Some typical values of the band gap are 1.5 eV for AgPbSbS3 and 1.68 eV for Ag2In2SiSe6.